FeVO4 is a semiconductor with a bandgap of about 2.1 eV. Going from BaZr0.84Fe0.16O3 to BaZr0.92Fe0.08O3, the bandgap rises from 3.0 eV to 3.2 eV. Fe5SiB2 is a metal, with no bandgap.